Bi6Fe2Ti3O18 is a semiconductor. Its band gap is around 2.5 eV. Lu2Fe3Si5 is a metal, with no band gap. Sc3FeC4 has a band gap of 0 eV. It is a metal. FeGa5U is metallic, so its band gap is 0 eV.